## CdSe (P63mc): Thermal diffusivity (not conductivity) of CdSe with 6% of the Cd replaced by Mg, by the photopyroelectric method; down from 0.047 cm2/s for pure CdSe measured the same way
Lab-measured results
value: 0.022 cm2/s